Reported measurements

Q: What unit cell has been measured for Li2.5In0.5Zr0.5Cl6 (C2/m, monoclinic layered, ccp chloride lattice, 300 K)?
A: a = 6.416 Å, c = 6.357 Å.

Q: What unit cell has been measured for AlNi (Pm-3m)?
A: a = 2.881 Å, 11.96 Å³ per atom.

Task: give the experimental result for K2NpO4 (I4/mmm, powder, 295 K).
Answer: unit cell a = 4.297 Å, c = 13.144 Å

Task: give the experimental result for TmIn3 (Pm-3m).
Answer: unit cell a = 4.561 Å, 23.72 Å³ per atom

Q: What unit cell has been measured for SrIrP (P213, powder)?
A: a = 6.325 Å.

Task: give the experimental result for Bi1.8Pb0.2Pd (I4/mmm).
Answer: unit cell a = 3.365 Å, c = 12.944 Å

Q: What unit cell has been measured for FeAsO4 (Imma, 293 K)?
A: a = 10.768 Å, b = 13.468 Å, c = 6.526 Å, 13.14 Å³ per atom.

Q: What unit cell has been measured for Li2In2GeSe6 (Cc, 296 K)?
A: a = 12.723 Å, b = 7.453 Å, c = 12.67 Å.